UTeO has a bandgap of 0 eV. It is a metal.

Zn3Pb3TeP2O14 is a wide-gap material. Its bandgap is approximately 4.9 eV.

The bandgap in Ba2CdTeO6 amounts to 3.3 eV.

E_g(VAl(TeO4)2) = 2.9 eV.